Table 3. Forbidden gap of some solids
Material	Eg (eV)
V3PN	0
Tc3W2	0
Bi2W2O9	3.0
Pr3WO6Cl3	3.34